Values from experiment

composition & method & unit cell \\
\hline
U (P42nm) & experiment & a = 10.759 Å, c = 5.656 Å, 21.82 Å³ per atom \\
BH4C6ClO2 (C2/c, 120 K) & experiment & 11.58 Å³ per atom \\
C2H4O3N4S (P21/c, 120 K) & experiment & 10.69 Å³ per atom \\
UCoC12O14 (P21, 293 K) & experiment & 12.63 Å³ per atom \\
CsSnBrCl2 (Pm-3m) & experiment & a = 5.664 Å \\
K3Nb2S11 (C2/c) & experiment & 26.06 Å³ per atom \\
H4C6NClO2 (P21/c, 90 K) & experiment & 10.98 Å³ per atom \\
Sm4S3N2 (C2/m) & experiment & 22.37 Å³ per atom \\
WS2 (P63/mmc, powder) & experiment & c = 12.352 Å \\
Cs3B12H12I (R-3m) & experiment & a = 10.678 Å, c = 11.973 Å, 14.07 Å³ per atom \\
Na0.3Li0.7La0.95Eu0.05MgWO6 (C2/m) & experiment & a = 7.811 Å, b = 7.812 Å, c = 7.891 Å \\
Li3P (P63/mmc) & experiment & a = 4.264 Å, c = 7.579 Å, 14.92 Å³ per atom \\
Ca3AsN (Pnma) & experiment & a = 6.725 Å, b = 9.54 Å, c = 6.73 Å, 21.59 Å³ per atom \\
Fe1.131Ni0.819Co0.006P (P-62m) & experiment & a = 5.87 Å \\
Lu0.7Y0.3VO4 (I41/amd, 295 K) & experiment & a = 7.045 Å, c = 6.244 Å \\
Rb2BeF4 (Pnma) & experiment & a = 7.66 Å, b = 5.85 Å, c = 10.13 Å, 16.21 Å³ per atom \\